Some typical values of the bandgap are 2.2 eV for K3Sm(AsS4)2, 0.8 eV for RuPAs, 1.59 eV for Pb19As26S58, 0.41 eV for In0.99Ga0.01As, 0.7 eV for zinc tin arsenide, 0.47 eV for In0.91Ga0.09As, 1.15 eV for zinc germanium diarsenide (ZnGeAs2), 0 eV for NdOs4As12, 0.17 eV for CaAs3 and 1.5 eV for Ca6As1.01Sb0.99N2.